{"formula": "BMo (I41/amd): Bulk modulus of tetragonal MoB from the shrinking of its cell volume under pressure up to about 25 GPa; the a axis is less compressible than the c axis", "source": "lab-measured", "value [GPa]": 311}
{"formula": "Se (R-3m, powder, 295 K): Pressure above which the hexagonal lattice constant a of beta-Po-type Se stops shrinking and grows on further compression, while c goes on shrinking", "source": "lab-measured", "value [GPa]": 120}
{"formula": "OsO2 (P42/mnm): Pressure at which metallic OsO2 has turned insulating on compression, judged from resistance-temperature curves taken between 10 and 80 GPa; the resistance rises with increasing pressure (crystal is rutile at ambient pressure, its structure under pressure was not determined)", "source": "lab-measured", "value [GPa]": 44}
{"formula": "BaZrO3 (Pm-3m, 298 K): Pressure at which cubic BaZrO3 turns into an octahedrally tilted phase (assigned as rhombohedral R-3c) on compression at room temperature, marked by the appearance of first-order Raman modes from the cubic R point", "source": "lab-measured", "value [GPa]": 8.4}
{"formula": "BaClF (P4/nmm): Approximate pressure of the reversible transition of tetragonal (matlockite) BaFCl to a monoclinic P21/m phase on compression", "source": "lab-measured", "value [GPa]": 22}
{"formula": "MoSe2 (P63/mmc, powder, 2Hc hexagonal): semiconductor-to-metal transition, hydrostatic", "source": "lab-measured", "value [GPa]": 29.4}
{"formula": "CdS (P63mc, powder): Zero-pressure bulk modulus B0 of rocksalt CdS, the high-pressure phase (the modulus itself, not a difference). It is higher than the experimental 62 GPa quoted for wurtzite CdS in the same paper", "source": "lab-measured", "value [GPa]": 86.7}
{"formula": "V (Im-3m, 300 K): Approximate pressure above which bcc vanadium distorts to a rhombohedral lattice on quasi-hydrostatic compression at room temperature (the primitive-cell angle falls below the cubic 109.47 degrees, with no volume jump)", "source": "lab-measured", "value [GPa]": 40}
{"formula": "Xe (Fm-3m, 295 K): Approximate pressure at which the progressive fcc to hcp transformation of xenon is complete (hcp volume fraction about 100%) on compression at room temperature", "source": "lab-measured", "value [GPa]": 80}
{"formula": "InTe (Fm-3m): Approximate pressure at which rock-salt (B1, Fm-3m) InTe transforms to the CsCl-type (B2, Pm-3m) structure on compression", "source": "lab-measured", "value [GPa]": 15}
{"formula": "HgS (P3121, powder): Lower pressure boundary of the cinnabar-to-rocksalt transition of HgS, as the 0 degC intercept of a linear fit over 300-623 K; the boundary falls by 0.014 GPa per degC of heating", "source": "lab-measured", "value [GPa]": 15.54}
{"formula": "FeAs (Pnma, powder): Approximate pressure above which the antiferromagnetic (spin-density-wave) order of FeAs is lost, as inferred from the disappearance of its Hall and resistivity signatures (the moment was not probed directly); the MnP-type structure persists. Diamond anvil cell with no pressure medium (only quasi-hydrostatic)", "source": "lab-measured", "value [GPa]": 11}